Some typical values of the band gap are 3.7 eV for K2Zn3S4, 2.33 eV for Pb3.0SBr2.6I1.5, 3.3 eV for boron thiophosphate (BPS4) and 3.0 eV for Mg(ScS2)2.